The valence and conduction bands of Cu0.735Ga0.71Ge0.285S2 are separated by 2.11 eV. With a forbidden gap of around 1.3 eV, CuNbN₂ is a semiconductor. CuGa0.95In0.05S2 is a semiconductor with a forbidden gap of 2.41 eV. Cu₂GeS₃ is a semiconductor whose forbidden gap is 1.59 eV. The forbidden gap of Cu₂Lu is 0 eV, as it is metallic. Hf₃Fe(CuS₄)₂ is a narrow-gap material. Its forbidden gap is 0.22 eV.